BaBrF has a band gap of about 8.3 eV. BaHfN2 has a 2.17 eV band gap. Ba2GdSbO6 is a wide-gap material with a band gap of around 4.46 eV. Ba2FeSbS5 exhibits a band gap of 0.95 eV. With a band gap of 3.07 eV, Li2BaSnS4 is a wide-gap material. The accepted value for the band gap of BaBiTe3 is 0.26 eV.